| Material | Band gap (eV) |
|---|---|
| Co₂MnGa | 0 |
| GaTe | 1.66 |
| Ga0.75In0.25Sb | 0.5 |
| CuGa0.95In0.05S2 | 2.41 |